BaSn3 is a metal, with no forbidden gap.

SnPbO3 has a 2.8 eV forbidden gap.